What is the band gap of Pb3.0SBr1.2I2.8? It is 2.26 eV.

RbSn2Br5 exhibits a band gap of 3.08 eV.

PbBr2 is a wide-gap material. Its band gap is 4.23 eV.

Cs2SnCl2.97Br3.03 has a band gap of around 3.59 eV.